Reported measurements

Q: What unit cell has been measured for Re2NiH8O12 (P-1)?
A: 11.7 Å³ per atom.

Q: What unit cell has been measured for Y(MnSn)6 (P6/mmm)?
A: a = 5.54 Å, c = 9.04 Å.

Task: give the experimental result for Mn3RhN (Pm-3m).
Answer: unit cell a = 3.94 Å, 12.2 Å³ per atom

Task: give the experimental result for TiClO (Pmmn).
Answer: unit cell a = 3.38 Å, b = 3.79 Å, c = 8.03 Å, 17.1 Å³ per atom

Q: What unit cell has been measured for Sr2RuO4 (I4/mmm)?
A: a = 3.86 Å, c = 12.72 Å, 13.6 Å³ per atom.

Q: What unit cell has been measured for Y6NiI10 (P-1, 293 K)?
A: b = 9.49 Å.

Q: What unit cell has been measured for SrVO3 (Pm-3m, polycrystal, 80% dense, 295 K)?
A: a = 3.85 Å.

Q: What unit cell has been measured for Ba(GaH)2 (P-3m1)?
A: a = 4.53 Å, c = 4.9 Å.

Task: give the experimental result for PbO2 (P42/mnm).
Answer: unit cell a = 4.96 Å, c = 3.39 Å, 13.9 Å³ per atom

Task: give the experimental result for ErCu3Se2ClO8 (Pmmn, 293 K).
Answer: unit cell a = 6.3 Å, b = 9.43 Å, c = 6.97 Å, 13.8 Å³ per atom

Task: give the experimental result for Ca4SiN4 (P21/c, 293 K).
Answer: unit cell 15.1 Å³ per atom

Task: give the experimental result for K3Al2Si4O13 (P21).
Answer: unit cell 14.9 Å³ per atom

Task: give the experimental result for PbSb2Te4 (R-3m).
Answer: unit cell a = 4.35 Å, c = 41.71 Å

Task: give the experimental result for C7H8ClCuN3O2 (P-1, 193 K).
Answer: unit cell 10.0 Å³ per atom

Q: What unit cell has been measured for Ca2MgSi2O7 (P-421m, 300 K)?
A: a = 7.83 Å, c = 5.01 Å, 12.8 Å³ per atom.

Task: give the experimental result for Ta2CoO6 (P42/mnm).
Answer: unit cell a = 4.74 Å, c = 9.17 Å, 11.4 Å³ per atom